HfFe2 (Fd-3m) by measurement -> magnetic order ferromagnetic
Mn3P (I-4, helical, at 7 K, by neutron diffraction, on a single crystal) by measurement -> magnetic order antiferromagnetic
Sr3ZnRhO6 (R-3c, noncollinear, with k = (0, 1/2, 1), by neutron diffraction, on a powder, at low temperature) by measurement -> magnetic order antiferromagnetic
AgCrS2 (Cm, powder, monoclinic, 1.5 K) by measurement -> magnetic order antiferromagnetic
GdAuIn (P-62m, hexagonal ZrNiAl type) by measurement -> magnetic order antiferromagnetic
Nd2NaRuO6 (P21/c, of the Nd moments, canted, with the Ru moments in type I antiferromagnetic order, at 4 K, by neutron diffraction, on a powder, for Nd) by measurement -> magnetic order ferromagnetic
HoBi (Fm-3m, powder, rock salt) by measurement -> magnetic order antiferromagnetic
CoPt3 (Pm-3m) by measurement -> magnetic order ferromagnetic
Er2CoGa8 (P4/mmm, of the Er moments, k = (0, 1/2, 0), at 0.3 K, by neutron diffraction, on a powder, for Er) by measurement -> magnetic order antiferromagnetic
Gd4Sb3 (I-43d) by measurement -> magnetic order ferromagnetic
ErPdSn (Pnma, in a square-modulated structure, at low temperature) by measurement -> magnetic order antiferromagnetic
Ce2Fe17N3 (R-3m, of the Fe moments, at 10 K, by Mössbauer spectroscopy, on a powder, for Fe) by measurement -> magnetic order ferromagnetic